Some typical values of the bandgap are 2.53 eV for gadolinium sulfofluoride, 4.1 eV for RbPbCO3F, 3.6 eV for bismuthyl fluoride, 8.3 eV for barium fluoride bromide (BaBrF), 2.8 eV for zinc nitride fluoride, 5.2 eV for lead chloride fluoride (PbClF), 8.12 eV for NH4Be2BO3F2, 0.9 eV for BaFMgBi, 4.5 eV for CsIO2F2 and 11.0 eV for aluminium fluoride (AlF3).